For RbWTaO6, E_g = 3.8 eV.

How wide is the bandgap in Rb2PtI6? It's 1.33 eV.

For RbNdTa2O7, E_g = 4.54 eV.

Rb2CdP2Se6 (E_g = 2.58 eV) is a semiconductor.